Another example is Pb2NbO2(SeO3)2Cl, with a bandgap of approximately 3.67 eV. Pb0.97Sn0.03Se has a bandgap of 0.24 eV. Pb2Se2O7 possesses a bandgap of 3.49 eV. $E_g$(Pb4SCl6) = 2.5 eV. PbVO3Cl has a 2.25 eV bandgap. The accepted value for the bandgap of Pb5Sb8S17 is 1.5 eV.